Values from experiment

- LuNiC2 (Amm2, powder, orthorhombic CeNiC2-type, Amm2 setting): unit cell (experimental) a = 3.447 Å, b = 4.473 Å, c = 5.979 Å
- C2H2ON3 (P21/c, 295 K): unit cell (experimental) 9.66 Å³ per atom